| Material | $E_g$ (eV) |
|---|---|
| SrAlSi | 0 |
| CeRuSi3 | 0 |
| Re3Si5Y2 | 0 |
| Ca5(PO4)2(SiO4) | 5.16 |